Q: What melting point has been measured for Al2Ho (Fd-3m)?
A: 1803 K.